PbSb2S4 is characterized by a band gap of 1.13 eV.

DyNiSb and KSb5S8 have band gaps of 0.13 and 1.82 eV, respectively.

TmNiSb (E_g = 0.26 eV) is a narrow-gap material.

E_g(aluminium antimonide) = 1.6 eV.

KSnSb has a 0.54 eV band gap.

For ZrIrSb, E_g = 1.9 eV.

AgSb0.3Bi2.7S5's band gap is 0.6 eV.

E_g(cobalt diantimonide) = 0.17 eV.

For Ba2As1.25Sb0.75S5, E_g = 1.82 eV.